Another example is Ar, with a forbidden gap of approximately 14.2 eV. Al2Te3 (E_g = 2.5 eV) is a semiconductor. AlF3 possesses a forbidden gap of 11.0 eV. UAlRh is a metallic conductor, and has no forbidden gap. For VAl3, the forbidden gap is zero. Zr3Al is metallic, so its forbidden gap is 0 eV. Li3AlN2 is a wide-gap material. Its forbidden gap is approximately 4.4 eV. CePtAl3 is a metal (E_g = 0 eV). The valence and conduction bands of Si4Al2O2N6 are separated by 6.2 eV. Ti4AlN3 is a metal, with no forbidden gap.